Niobium germanium carbide (Nb₂GeC) has no gap: it is a metal. Consider C₈H₂₂N₂O₂₀, which has a gap of 4.01 eV.